Li2ZnGeSe4 is characterized by a forbidden gap of 2.5 eV. The valence and conduction bands of hafnium diselenide (HfSe2) are separated by around 1.13 eV. The forbidden gap of Li2HgGeSe4 is 2.27 eV. The forbidden gap of ytterbium(II) selenide (YbSe) is approximately 1.35 eV. Tl0.9In0.9Sn0.1Se2 is known to have a forbidden gap of around 1.66 eV. Consider AgAlSnSe4, which has a forbidden gap of 1.85 eV.